The accepted value for the band gap of AgGaO2 (β) is around 2.18 eV. For CsGaSnS4, $E_g$ = 3.02 eV. It takes about 2.31 eV to lift an electron across the band gap of lithium gallium ditelluride. Take the band gap of InGaZn9O12 to be around 3.02 eV. $E_g$(Zn0.25Mn0.75Ga2Se4) = 2.52 eV. Ba4Ga4SnSe12's band gap is 2.16 eV. Sm4GaSbS9 has a band gap of 2.23 eV. GaLa3 is a metal, with no band gap. The band gap of gallium (Ga) is 0 eV, as it is metallic. Ti3GaO has no band gap: it is a metal.